Measured properties

BaAlBO3F2 (P-62c, 296 K) by measurement -> unit cell a = 4.888 Å, c = 9.403 Å
UAgP2H2CO8 (Pbca, 193 K) by measurement -> unit cell a = 10.314 Å, b = 12.226 Å, c = 12.01 Å, 12.62 Å³ per atom